## SiC (F-43m, 3-layer polytype, film): Wavelength of the room-temperature band-edge photoluminescence peak of 3C-SiC doped with 1.2e19 to 5.8e19 N atoms per cm3 (up to about 0.12% of C sites). This is the nominal peak position, not a shift; the peak grows stronger with N and no shift is reported
Lab-measured results
value: 540 nm

## W2C (P-31m): Measured lattice constant a of the unchanged trigonal P-31m (epsilon-Fe2N type) form of W2C, the reference for its Pbcn and P-3m1 forms
Lab-measured results
value: 0.519 nm

## LiTaO3 (R3c): Peak wavelength of the in-gap absorption band attributed to the d-d crystal-field transition within the Fe2+ dopant in near-stoichiometric LiTaO3 doped with Fe (Fe/Ta 120 to 650 ppm by weight) and co-doped with 0.7 to 0.9 mol% Mg
Lab-measured results
value: 1125 nm

## RbMgF3 (P63/mmc): Wavelength of the shorter-wavelength of two orientation-dependent optical absorption bands tentatively assigned to F centres (fluorine vacancies holding one electron) in irradiated RbMgF3; the fluorine site is not specified
Lab-measured results
value: 295 nm

## KCl (Fm-3m, 295 K): Peak wavelength of the lowest optical absorption band that dilute Cu+ on the K site adds inside the gap of KCl (3d10 to 3d9 4s transition of the impurity, not the host band edge); room temperature, crystals grown from melts with 0.01-1 mol% CuCl
Lab-measured results
value: 260 nm

## ZnS (F-43m): Zn vacancy in zinc-blende ZnS: peak wavelength of the broad sub-gap emission (about 2.11 eV) that appears once the crystal is made Zn-poor and is absent in the untreated crystal. The authors assign it to Zn vacancies from XPS composition and calculations
Lab-measured results
value: 587.5 nm

## FeB (Pnma, powder, (Cmcm setting): Lattice constant c (Cmcm setting) of CrB-type alpha-FeB, the polymorph obtained by milling in place of Pnma beta-FeB
Lab-measured results
value: 0.2953 nm

## Na (Im-3m, 5 K): Lattice constant c of the hcp phase of Na formed martensitically from bcc on cooling, at 5 K and ambient pressure
Lab-measured results
value: 0.6154 nm

## LiTaO3 (R3c): Wavelength of the optical absorption band assigned to exciting an electron from the Fe2+ dopant level up to the conduction band in Fe-doped congruent LiTaO3 (about 0.02 wt% Fe); a vertical optical transition, not a thermal level depth
Lab-measured results
value: 400 nm

## Mo (Im-3m, film): Lattice parameter c along the [001] growth direction of the tetragonally distorted V layers in one single-crystal Mo/V(001) superlattice, with about 1/3 of the coherency strain relaxed (absolute value; layer thicknesses not stated in the abstract read)
Lab-measured results
value: 0.298 nm

## SrHfO3 (Pnma, powder): Peak wavelength of the sub-gap emission band that appears when SrHfO3 is made Sr-deficient and is absent in stoichiometric SrHfO3; the centre is thought to involve the Sr vacancy, but its nature is not established
Lab-measured results
value: 334 nm

## AlHO2 (Cmc21, nanostructure, 300 K): Peak wavelength of the broad photoluminescence band (about 80 nm wide) of undoped boehmite nanoparticles that the authors assign to oxygen vacancies (F or F+ centres); an emission within the gap, with the oxygen site and vacancy concentration not determined
Lab-measured results
value: 425 nm

## TiAl (P4/mmm): Basal edge a of the four-atom face-centred L1_0 cell (sqrt(2) times the primitive a) of TiAl with 5.1 at.% Zr and 46.2 at.% Al; Zr-free TiAl has 0.4000 nm
Lab-measured results
value: 0.40453 nm

## BaGa4Se7 (Pc): Long-wavelength end of the range (430 to 750 nm) in which the optical absorption bands assigned to selenium vacancies peak, after 532 nm light below room temperature traps electrons at the vacancies (several inequivalent Se sites together, not resolved by site)
Lab-measured results
value: 750 nm

## TaGaO4 (P2/c, powder): Wavelength of the Cr3+ d-d emission peak, below the host gap, in GaTaO4 with 0.06 Cr per formula unit (Cr mainly on the Ga site rather than the Ta site)
Lab-measured results
value: 838.44 nm

## TiAl (P4/mmm): Basal edge a of the four-atom face-centred L1_0 cell (sqrt(2) times the primitive a) of TiAl with 10.4 at.% Zr and 46.0 at.% Al; Zr-free TiAl has 0.4000 nm
Lab-measured results
value: 0.40737 nm

## CrSi (P213, film, 6 nm): Edge of the rhombohedrally distorted B20 cell (angle 90.60 degrees) of a 6 nm CrSi film under epitaxial biaxial tension in the (111) plane, not (001), on Si(111)
Lab-measured results
value: 0.4658 nm

## LaGaO3 (R-3c, powder): Peak wavelength of the 4A2 to 4T2 excitation band of trace Mn4+ (about 0.001%) on the Ga site in rhombohedral LaGaO3, above the 420 K transition; an internal d-d transition of the dopant, not the band gap (511 nm in the orthorhombic phase)
Lab-measured results
value: 520 nm

## LiNbO3 (R3c): Wavelength of the UV absorption edge (where absorption reaches 20 cm-1) of near-stoichiometric LiNbO3 with no Ta
Lab-measured results
value: 303.5 nm

## LiYbF4 (I41/a): Wavelength of a main Yb3+ 4f-4f (2F5/2 to 2F7/2) emission peak for light polarised along c (pi) in LiYb(1-x)Lu(x)F4 with x = 0.961 (3.9% Yb in LiLuF4); a peak position, not a shift from LiYbF4; the peak splits in two on cooling from 293 to 63 K
Lab-measured results
value: 995 nm

## NaMgF3 (Pnma): Peak wavelength of the optical absorption band assigned to the F centre (a fluorine vacancy holding one electron; the two fluorine sites not distinguished) in X-irradiated NaMgF3
Lab-measured results
value: 295 nm

## C (R-3m, powder, along c): Interlayer spacing d002 of graphite with 1.67 at.% substitutional boron (ideal pure graphite 0.3354 nm; the less well graphitised undoped control 0.33654 nm)
Lab-measured results
value: 0.33545 nm

## Y3Al5O12 (Ia-3d): Peak wavelength of the middle one of three visible d-d absorption bands of Zr3+ on the dodecahedral Y site of YAG (dilute Zr, under 1% of Y)
Lab-measured results
value: 491 nm

## Y3Al5O12 (Ia-3d): Peak wavelength of the lowest in energy of three visible d-d absorption bands of Zr3+ on the dodecahedral Y site of YAG (dilute Zr, under 1% of Y)
Lab-measured results
value: 643 nm